Table 5. Band gap of some solids
Material	E_g (eV)
GaNb4S8	0.13
Nb0.1Ti0.9	0